Li2Ti6O13 is a wide-gap material with a band gap of 3.52 eV.

Take the band gap of Li2GeTeO6 to be approximately 4.65 eV.

The conduction band of Li0.2Zn0.8Ge1.2Ga0.8N3 lies approximately 3.16 eV above its valence band.

Li3GaN2 is known to have a band gap of 4.15 eV.

It takes approximately 2.0 eV to lift an electron across the band gap of LiEuPSe4.

The band gap of LiSn is 0 eV, as it is metallic.

How wide is the band gap in Li5AlSe4? It's 3.65 eV.

Another example is LiBiO3, with a band gap of 1.63 eV.

The valence and conduction bands of K0.8Ti1.73Li0.27O4 are separated by 3.79 eV.

What is the band gap of Li2O2? It is around 3.0 eV.